PtBiTe has a forbidden gap of 0 eV. It is a metal.

Ag₂BiO₃ is known to have a forbidden gap of about 1.25 eV.

With a forbidden gap of approximately 2.06 eV, Bi₂Pd(SeO₃)₄ is a semiconductor.

SrPt₂Bi₂ is metallic, so its forbidden gap is 0 eV.